{"formula": "LaCoSi (P4/nmm)", "source": "lab-measured", "work function [eV]": 2.7}
{"formula": "Si (Fd-3m, (100) face)", "source": "lab-measured", "work function [eV]": 4.9}
{"formula": "SrIrO3 (Pnma, film, orthorhombic perovskite)", "source": "lab-measured", "work function [eV]": 5.3}
{"formula": "Gd (P63/mmc, (0001) face, 295 K)", "source": "lab-measured", "work function [eV]": 3.3}
{"formula": "Pd (Fm-3m, (111) face)", "source": "lab-measured", "work function [eV]": 5.67}
{"formula": "C (P63/mmc, monolayer, monolayer graphene)", "source": "lab-measured", "work function [eV]": 4.62}